What is the energy gap of Fe3Th7? It has none, as it is a metal. YbFeO3 is a semiconductor with an energy gap of 2.1 eV. For Fe2P, the energy gap is zero. FeGe is a metal (E_g = 0 eV).